NbAs₂ has no bandgap: it is a metal. Nb₃Be₂ is a metal, with no bandgap. LiNb0.25Ta0.75O3 possesses a bandgap of 4.18 eV. Nb₃P is metallic, so its bandgap is 0 eV. For Nb₂Pt, the bandgap is zero. The accepted value for the bandgap of Cs₂Nb₄O₁₁ is around 3.7 eV.